Laboratory data

formula, source, melting point [K]
Ag2Yb (Imma), measured, 934
SrPb3 (P4/mmm), measured, 950
"CaHg (Pm-3m, polycrystal)", measured, 1234
Mg2Ge (Fm-3m), measured, 1388